| Material | Band gap (eV) |
|---|---|
| Ni3TeO6 | 2.6 |
| Sr3Sc2Cu2Se2O5 | 2.9 |
| Sr3SiO | 0.84 |
| CsBa2Nb3O10 | 3.25 |
| NaTaO3 | 4.0 |
| Sr2SnO4 | 4.6 |
| Co(IO3)2 | 3.7 |
| BiCuSeO | 0.8 |
| Cu2WO4 | 1.97 |
| Bi4Ti3O12 | 3.1 |